Table 3. Forbidden gap of some solids
Material	Eg (eV)
Pb0.975Na0.025Se0.5S0.25Te0.25	0.28
Tl4PbTe3	0.19
CuInTe2	0.95
Sr2CdTeO6	3.8
GaTe0.6Se0.4	1.78
Bi2Te3	0.15
Cd0.9482Zn0.0518Te	1.54
Ce2Te3	1.2
Co2Ge3Te3	0.77
Cd(InTe2)2	1.15